The conduction band of NaLiZnS2 lies 3.41 eV above its valence band. Ag2HgSnS4 is a semiconductor whose bandgap is about 1.38 eV. What is the bandgap of Na8Sn2(Ge2S6)2? It is approximately 2.06 eV. ScCuS2 is a semiconductor with a bandgap of 2.05 eV. Take the bandgap of Rb6Ta4S25 to be 2.35 eV. It takes 2.35 eV to lift an electron across the bandgap of LaS0.513Se0.487F. Another example is ZnSc2S4, with a bandgap of about 2.1 eV. What is the bandgap of NiS2? It is around 0.27 eV. ZnBaOS exhibits a bandgap of about 3.9 eV. Another example is RuS1.95, with a bandgap of approximately 1.36 eV.